The bandgap of gallium orthotantalate is 4.61 eV. Eg(CuIn0.88Ga0.12Se2) = 1.02 eV. Ir2Ga9 is a metal, with no bandgap. Going from Ca5Ga2Sb6 to Li5GaSe4, the bandgap rises from 0.43 eV to 3.2 eV. What is the bandgap of silver gallium telluride? It is around 1.32 eV.